Band gap
- LaErS3: 1.6 eV
- Pb2.8SBr1.8I1.9: 2.29 eV
- Y6Si2.5S14: 2.4 eV
- BiCuSO: 1.07 eV
- CeTmS3: 1.3 eV
- SrCdSiS4: 3.61 eV